Band gap
- V₆O₁₃: 0.12 eV
- Sr₂V₂Se₃O₁₃: 2.96 eV
- SiO₂: 9.0 eV
- SmOCl: 4.74 eV
- Pb₄(BO₃)₂SO₄: 3.65 eV
- Y₂O₃: 5.6 eV